NbSn₂ is a metallic conductor, and has no band gap. Nb₃Te is metallic, so its band gap is 0 eV. GdNbO₄ is a wide-gap material. Its band gap is about 4.93 eV. The valence and conduction bands of Sr₂YNbO₆ are separated by about 3.9 eV. What is the band gap of NbS₂Cl₂? It is approximately 1.89 eV. Na0.5Bi2.5Nb2O9 has a 3.46 eV band gap. NbCl₅ has a 2.7 eV band gap. Nb₂InC has a band gap of 0 eV. It is a metal. With a band gap of about 4.4 eV, YNbO₄ is a wide-gap material. With a band gap of 2.3 eV, Nb₂Sn₂O₇ is a semiconductor.